With a band gap of 0.1 eV, YPdBi is a narrow-gap material. For Cs3Bi2Br6.75Cl2.25, E_g = 2.67 eV. Take the band gap of AgBiSe₂ to be approximately 0.6 eV. The accepted value for the band gap of Cs3Bi0.4Sb1.6Br9 is about 2.47 eV. SiBiTe₃ has a 0.25 eV band gap. Li₃Bi possesses a band gap of 0.7 eV. CuBi(PSe₃)₂ has a band gap of approximately 1.2 eV. Bi₄Cl₃IO₄ has a wider band gap (2.24 eV) than AgBi(PS₃)₂ (1.7 eV). How wide is the band gap in BiB₂O₄(OH)? It's around 4.28 eV.